Band gap
- Li2In2SiS6: 3.61 eV
- FeTa3S6: 0 eV
- PbGa4S7: 3.08 eV
- Bi1.1Sb0.9Te2S: 0.36 eV
- SnS1.2Se0.8: 1.71 eV
- Rb2Hg6S7: 1.55 eV
- NaB3P2S10: 3.42 eV
- Tl2SnS3: 1.44 eV
- Rb6(PS5)(P2S10): 2.3 eV
- Cs2CdGe3S8: 3.38 eV